For Ba2Cd(BO2)6, $E_g$ = 4.59 eV.

Cd2Re2O7 has no band gap: it is a metal.

Tl4CdI6's band gap is around 2.8 eV.

The valence and conduction bands of cadmium thiogermanate (Cd4GeS6) are separated by 2.52 eV.